| Material | Band gap (eV) |
|---|---|
| Eu₃InP₃ | 0.5 |
| ZnSiP₂ | 2.1 |
| CrAg(PS₃)₂ | 1.32 |
| CoP₃ | 0.43 |
| ScPO₄ | 7.2 |
| Cd₂P₃I | 1.74 |